Table 5. Band gap of some solids
Material	E_g (eV)
aluminium selenide	3.1
Hg3AsSe4I	2.13
Cu3SbSe3	0.95
SrGeOSe2	3.16
Na4MgGe2Se6	2.53
AgAsSe2	0.9